The band gap is 3.6 eV for KTa0.5Nb0.5O3, 0 eV for TaGe₂, 2.2 eV for Y₂Ta₂O₅N₂ and 4.1 eV for LiNb0.75Ta0.25O3.